The accepted value for the band gap of rubidium metavanadate (RbVO3) is approximately 3.1 eV. The band gap in Ca3Al2Ge3O12 amounts to 6.0 eV. Ca3Ti2O7 is a wide-gap material with a band gap of 3.94 eV. With a band gap of 2.6 eV, NaAu(IO3)4 is a semiconductor. Going from Bi3SbO7 to samarium oxychloride, the band gap rises from 2.71 eV to 4.74 eV.